Reported measurements

Researchers measured TaPbSe2 (P-6m2, powder, 295 K) and found that its unit cell is a = 3.45 Å, c = 9.35 Å.
When PrCdAsO (P4/nmm) is measured, the unit cell is a = 4.17 Å.
When BF2 (P21/c) is measured, the unit cell is 14.1 Å³ per atom.
Researchers measured TmOs2Si2 (I4/mmm) and found that its unit cell is a = 4.12 Å.
When C9H6O7Y (P-1, 293 K) is measured, the unit cell is 10.9 Å³ per atom.
When MnInPd2 (Fm-3m, polycrystal) is measured, the unit cell is a = 6.37 Å.
When Y3Pt4Ge6 (Pnma, polycrystal) is measured, the unit cell is a = 25.92 Å, b = 4.29 Å, c = 8.69 Å.
Researchers measured Na2MnP2O7F3 (P1, 100 K) and found that its unit cell is 13.1 Å³ per atom.
Researchers measured LuFe0.75Mn0.25O3 (P63cm, hexagonal P6_3cm, 200 K) and found that its unit cell is a = 5.99 Å, c = 11.63 Å.
When RbSn2Br5 (I4/mcm, powder, tetragonal, (NH4)Pb2Br5 type, 295 K) is measured, the unit cell is a = 8.43 Å, c = 14.73 Å.
Researchers measured CsBr (Pm-3m, cubic CsCl type) and found that its unit cell is a = 4.29 Å.
Researchers measured LaCuSeO (P4/nmm, powder) and found that its unit cell is a = 4.07 Å, c = 8.8 Å.
When Ba3(ZnAs2)2 (C2/m) is measured, the unit cell is a = 16.92 Å, b = 4.5 Å, c = 7.22 Å.
Researchers measured Cd0.7Mn0.3Se (P63mc, 295 K) and found that its unit cell is a = 4.25 Å, c = 6.93 Å.
When Sn0.724Pd2.672Ag0.604 (Pm-3m) is measured, the unit cell is a = 3.98 Å.
When B4.45C (R-3m) is measured, the unit cell is a = 5.6 Å, c = 12.07 Å.
Researchers measured Cu2C3N4H5SI2 (P-1, 100 K) and found that its unit cell is 14.9 Å³ per atom.
When C4H9N4Sb (P-1, 213 K) is measured, the unit cell is 10.9 Å³ per atom.
Researchers measured ReTe2Cl12 (R-3) and found that its unit cell is a = 11.13 Å, c = 35.46 Å, 28.2 Å³ per atom.
When C2NSCl2F (P212121, 193 K) is measured, the unit cell is a = 5.93 Å, b = 8.39 Å, c = 11.57 Å, 20.6 Å³ per atom.
Researchers measured CdBi4Pb2S9 (C2/m, 293 K) and found that its unit cell is 24.6 Å³ per atom.
Researchers measured PrOs2 (Fd-3m) and found that its unit cell is a = 7.66 Å, 18.7 Å³ per atom.
Researchers measured BaFe2As2 (I4/mmm, powder, tetragonal ThCr2Si2-type, 297 K) and found that its unit cell is a = 3.96 Å, c = 13.02 Å.
When C10H4F2O2S (Pnma, 120 K) is measured, the unit cell is a = 19.84 Å, b = 11.59 Å, c = 3.71 Å, 11.2 Å³ per atom.
Researchers measured NaTaF6 (Fm-3m, powder) and found that its unit cell is a = 8.28 Å.
When LiB(CN)4 (P-43m) is measured, the unit cell is a = 5.48 Å.
Researchers measured GaAs (P63mc, nanostructure) and found that its unit cell is c = 6.57 Å.